| Crystal | Bandgap (eV) |
|---|---|
| Lu2O3 | 5.5 |
| La3Ir3O11 | 0.06 |